Some typical values of the bandgap are 2.39 eV for CrNbO₄ and 0 eV for NbRuSi.